Cs₂MgSn₃Se₈
Energy gap: 1.92 eV

MgSiAs₂
Energy gap: 1.83 eV

MgBr₂
Energy gap: 8.2 eV

MgWO₄
Energy gap: 4.06 eV

LaMgNi₄
Energy gap: 0 eV

Mg3Sb1.2Bi0.8
Energy gap: 0.24 eV